- CoPH3O4 (Pca21): unit cell (measured) a = 8.984 Å, b = 7.918 Å, c = 10.139 Å, 10.02 Å³ per atom
- YbZn2Sb2 (P-3m1, powder): unit cell (measured) a = 4.444 Å
- C16H26CuF12N2O3 (P-1, 150 K): unit cell (measured) 10.05 Å³ per atom
- BaWO4 (I41/a, powder): unit cell (measured) a = 5.615 Å, c = 12.733 Å
- CeNiGa (P-62m): unit cell (measured) a = 6.951 Å, c = 3.979 Å
- C4H12Cl2PtS2 (P21/c, 295 K): unit cell (measured) b = 6.018 Å
- Ho2Ge2O7 (Fd-3m, powder, cubic pyrochlore): unit cell (measured) a = 9.897 Å
- Sr3SiO (Pnma): unit cell (measured) c = 7.125 Å
- UFe6Ga6 (Immm, powder): unit cell (measured) a = 5.056 Å
- UBrO2 (Cmcm): unit cell (measured) a = 4.106 Å, b = 20.2 Å, c = 3.98 Å, 20.63 Å³ per atom
- CsSbS2 (P21/c): unit cell (measured) b = 9.784 Å
- Zr2SeB (P63/mmc): unit cell (measured) c = 12.632 Å
- SiAg5 (P63/mmc): unit cell (measured) a = 2.87 Å, c = 4.52 Å
- C13H7ClNO2 (P-1, 296 K): unit cell (measured) 11.18 Å³ per atom
- Ag2ZnCrF7 (Imma, powder): unit cell (measured) a = 7.316 Å, b = 10.362 Å, c = 7.688 Å
- H11C5N3O4 (P21/c, 293 K): unit cell (measured) 8.69 Å³ per atom
- KSbP2S6 (P21, 293 K): unit cell (measured) 24.63 Å³ per atom
- ZnAgPS4 (Pna21): unit cell (measured) a = 12.502 Å, b = 7.599 Å, c = 6.07 Å, 20.59 Å³ per atom
- GeSe (R3m, powder): unit cell (measured) c = 10.01 Å
- ThTl (Pbcm): unit cell (measured) a = 10.77 Å, b = 9.932 Å, c = 6.554 Å, 29.21 Å³ per atom
- Na2CuP4O12 (C2/c): unit cell (measured) 12.63 Å³ per atom
- EuPdCd (Pnma): unit cell (measured) a = 7.459 Å, b = 4.398 Å, c = 8.637 Å
- K2NbO2F3 (Pna21, 293 K): unit cell (measured) a = 7.627 Å, b = 11.853 Å, c = 5.701 Å, 16.11 Å³ per atom
- SrO2 (I4/mmm): unit cell (measured) a = 3.55 Å, c = 6.55 Å, 13.76 Å³ per atom